By experiment, one obtains for CrP2 (C2/m) a unit cell of a = 8.213 Å, b = 3.034 Å, c = 7.098 Å.
By experiment, one obtains for CaCd2Sb2 (P-3m1) a unit cell of a = 4.649 Å, c = 7.597 Å, 28.44 Å³ per atom.
Measurements on K3Nb8O21 (P63/mcm) yield a unit cell of a = 9.158 Å, c = 12.04 Å, 13.67 Å³ per atom.
Measurements on Na2AuAs (Cmcm) yield a unit cell of c = 5.76 Å.
By experiment, one obtains for TaS2 (P63/mmc, powder) a unit cell of a = 3.315 Å.
By experiment, one obtains for K2OsNCl5 (Pnma) a unit cell of a = 13.27 Å, b = 9.85 Å, c = 6.84 Å, 24.83 Å³ per atom.
Measurements on Cs2Au2Br6 (I4/mmm, tetragonal distorted perovskite, 298 K) yield a unit cell of a = 7.787 Å.
Measurements on LiY(WO4)2 (P2/c, 300 K) yield a unit cell of a = 5.004 Å.